Pr3WO6Cl3
Band gap: 3.34 eV

La3Se4Cl
Band gap: 1.75 eV

caesium chloride (CsCl)
Band gap: 8.3 eV

cesium nonachlorodibismuthate
Band gap: 3.28 eV

Cs3Sb0.48Bi1.52Cl9
Band gap: 2.88 eV

cesium chloroplatinate
Band gap: 2.16 eV